AgAsSe2 has a 0.9 eV gap. Ag2BiO3 is characterized by a gap of approximately 1.25 eV. AgIn5S8 possesses a gap of approximately 1.8 eV. The valence and conduction bands of AgHgPS4 are separated by about 2.63 eV. Ag2BaSnSe4 has a 1.42 eV gap. AgGaSe2 is known to have a gap of 1.8 eV. YbAgCu4 is metallic, so its gap is 0 eV. The gap of Ag is 0 eV, as it is metallic. The valence and conduction bands of CsAgPSe3 are separated by approximately 2.55 eV. AgBr is a semiconductor whose gap is around 2.6 eV.